SrOs₄As₁₂ is a metal (E_g = 0 eV).

BaZn₂As₂ possesses a band gap of around 0.23 eV.